The gap in Cs2SnCl6 amounts to 3.9 eV.

SnS1.62Se0.38 is a semiconductor whose gap is 1.79 eV.

For Cu3Sn, the gap is zero.

Ag8SnSe6 is characterized by a gap of 0.82 eV.